Laboratory data

## Mn3Si (Fm-3m, 1173 K): Approximate solubility limit of Ni in the Mn3Si phase at 900 °C: the greatest Ni content at which the Mn3Si structure is kept, in alloys annealed for 30 days. The Ni is described as replacing Mn, not Si
Experimental results
value: 5.5 at.% Ni

## TiAl (P4/mmm, polycrystal, 1173 K): Solubility limit of Ni in gamma-TiAl at 900 C on its Ti-rich side, in at.% of all atoms: the Ni content of the gamma phase (Ti51.5Ni0.7Al47.8) in equilibrium with Ti3Al and a ternary Ti-Ni-Al phase. The sublattice that Ni occupies was not measured
Experimental results
value: 0.7 at.% Ni